The band gap is 1.84 eV for BiOBr0.625I0.375, 2.59 eV for Bi₄MoWO₁₂, 0 eV for BiNi, 0 eV for BiPdSe, 2.56 eV for Bi2Mo0.94W0.06O6 and 0 eV for BaPb0.75Bi0.25O3.